Sr₂CoGe₂S₆O
Energy gap: 2.77 eV

Na₃VS₄
Energy gap: 2.1 eV